Laboratory data

| formula | value [A], experimental |
|---|---|
| MoP (P-6m2, powder, 295 K): Lattice constant c (absolute value) under 20.1 GPa of hydrostatic pressure at room temperature; it shrinks from 3.1993 A at 0.8 GPa in the same run | 3.1473 |
| CaSiO3 (P-1): Mean (Si,Ge)-O bond length at tetrahedral site T3 (62.9% Ge on that site) in wollastonite with 40% of all Si replaced by Ge; an average over Si and Ge | 1.684 |